Reported measurements

By experiment, one obtains for RbLuS2 (R-3m) a unit cell of c = 22.838 Å. Measurements on Ba3SiO (Pnma, ceramic, orthorhombic inverse perovskite, 300 K) yield a unit cell of a = 7.581 Å, b = 10.706 Å, c = 7.543 Å.